{"formula": "Nb2SnO6 (C2/c, nanostructure, 1 nm, UV-vis diffuse reflectance)", "source": "experimental", "band gap [eV]": 2.6}
{"formula": "CuInS2 (I-42d, chalcopyrite, optical absorption)", "source": "experimental", "band gap [eV]": 1.55}
{"formula": "BaZr0.84Fe0.16O3 (Pm-3m, UV-vis diffuse reflectance)", "source": "experimental", "band gap [eV]": 3.0}
{"formula": "P (Cmce, powder, orthorhombic black phosphorus, diffuse reflectance infrared spectroscopy)", "source": "experimental", "band gap [eV]": 0.28}
{"formula": "Ti0.94Gd0.06O2 (I41/amd, nanostructure, diffuse reflectance, 295 K)", "source": "experimental", "band gap [eV]": 3.1}
{"formula": "CaMnO3 (Pnma, onset of optical conductivity)", "source": "experimental", "band gap [eV]": 1.55}
{"formula": "LaCuSeO (P4/nmm, powder, diffuse reflectance absorption edge (Kubelka-Munk))", "source": "experimental", "band gap [eV]": 2.8}
{"formula": "La2MnNiO6 (P21/c)", "source": "experimental", "band gap [eV]": 1.4}
{"formula": "B0.015Ga0.985N (P63mc, film, photoluminescence, 10 K)", "source": "experimental", "band gap [eV]": 3.46}
{"formula": "Zn2InGaO5 (P63/mmc, powder, diffuse reflectance)", "source": "experimental", "band gap [eV]": 3.16}
{"formula": "CeO2 (Fm-3m, powder, fluorite, diffuse reflectance)", "source": "experimental", "band gap [eV]": 3.25}
{"formula": "BaHf0.45Zr0.55S3 (Pnma, diffuse reflectance)", "source": "experimental", "band gap [eV]": 1.88}
{"formula": "WO3 (P21/c, film, monoclinic, photocurrent spectroscopy)", "source": "experimental", "band gap [eV]": 2.75}
{"formula": "TbO2 (Fm-3m, powder, fluorite, diffuse reflectance)", "source": "experimental", "band gap [eV]": 2.0}
{"formula": "GaS (P63/mmc, beta polytype, hexagonal, 77 K)", "source": "experimental", "band gap [eV]": 2.59}
{"formula": "W0.919La0.081O3 (P21/c, nanostructure, UV-visible absorbance)", "source": "experimental", "band gap [eV]": 2.46}